Band gap
- Mg2Ge0.4Si0.6: 0.75 eV
- UIrSi₃: 0 eV
- Ni₂Si: 0 eV
- OsSi: 0.34 eV
- LaN₅Si₃: 4.5 eV
- ReSi: 0 eV
- B₆Si: 0.5 eV
- Li₂ZnSiS₄: 3.9 eV
- PdSi: 0 eV
- ThIrSi: 0 eV